Values from experiment

compound & method & value [muB] \\
\hline
CsCoCl3 (P63/mmc): Ordered moment per Co atom, extrapolated to 0 K, in the antiferromagnetic state with spins along c alternating in sign from one Co plane to the next & experiment & 3.11 \\
Mn3GaC (Pm-3m, powder, 150 K): Ordered moment per Mn atom at 150 K in the antiferromagnetic state, in which Mn spins alternate in sign between successive (111) planes & experiment & 1.54 \\